Gap
- Pd2ZrAl: 0 eV
- Ru2Zr: 0 eV
- ZrSe2: 1.2 eV
- BaZr0.5Sn0.5O3: 4.2 eV
- Ba4Hf1.056Zr2.944S12: 1.88 eV
- ZrRuP: 0 eV
- Re2Zr: 0 eV
- ZrIrSb: 1.9 eV
- Sb2Zr3: 0 eV
- Zr3Pb: 0 eV